What is the band gap of YCu₂? It has none, as it is a metal. Y₂Cl₃ has a band gap of about 1.14 eV. Ru₂Y is a metal (Eg = 0 eV). Fe₃Si₅Y₂ is a metal, with no band gap. The band gap in YVO₃ amounts to approximately 1.7 eV. For Re₂Y, the band gap is zero. For LiYF₄, Eg = 10.3 eV. Y₂AlGe₃ is a metal, with no band gap. Ru₂YZn₂₀ has no band gap: it is a metal. The band gap of YCr₆Ge₆ is 0 eV, as it is metallic.